Li₂Co(WO₄)₂ has a band gap of 2.96 eV. With a band gap of around 3.37 eV, MgTi₂(PO₅)₂ is a wide-gap material. Neodymium sesquioxide (Nd₂O₃) is characterized by a band gap of approximately 4.6 eV. Bismuth pyrostannate (Bi₂Sn₂O₇) is a semiconductor whose band gap is approximately 2.75 eV. Cs₂Nb₄O₁₁ exhibits a band gap of 3.7 eV. Eg(lanthana) = 6.0 eV.